E_g(Ba2Si5N8) = 4.43 eV.

What is the band gap of lithium barium fluoride? It is around 9.8 eV.

BaSrInO3F (E_g = 4.08 eV) is a wide-gap material.

Another example is Ba0.4Sr0.6Nb2O6, with a band gap of about 3.35 eV.

The band gap in Ba0.928Ca0.072Si2 amounts to 1.17 eV.

What is the band gap of BaSi2O2N2? It is 6.6 eV.